Band gap
- Ga2Se1.2Te1.8: 1.3 eV
- In0.82Ga0.18As: 0.54 eV
- GaNb4S8: 0.13 eV
- Ga4Pb4GeS12: 2.35 eV
- Ga0.5In0.5As: 0.72 eV
- Lu2CoGa8: 0 eV
- gallium monophosphide: 2.26 eV
- lithium gallium disulfide: 4.15 eV
- Nb5Ga3: 0 eV
- Mo2GaC: 0 eV